Values from experiment

Researchers measured GdO3V (Pnma, of the V moments, from the heat capacity, on a single crystal, for V) and found that its Néel temperature is 118 K.
Researchers measured ZnCr2Se4 (Fd-3m, by neutron diffraction, on a powder) and found that its Néel temperature is 21 K.
Researchers measured Fe2O4Y (R-3m, on cooling, and 18.5 K higher on warming, by magnetisation measurements, on a single crystal) and found that its Néel temperature is 228.5 K.
Researchers measured TiFeO3 (R3c, roughly, by magnetic susceptibility and heat capacity, on a polycrystal) and found that its Néel temperature is 110 K.